Table 7. Band gap of some solids
Material	E_g (eV)
yttrium palladium bismuthide	0.1
Cs3Bi2Br4.48Cl4.52	2.78
Bi₂ZnOB₂O₆	3.03
Cs₄Cd(BiCl₆)₂	3.2